Band gap
- Al₁₀V: 0 eV
- V₂O₃: 0.6 eV
- VN0.80: 0 eV
- V: 0 eV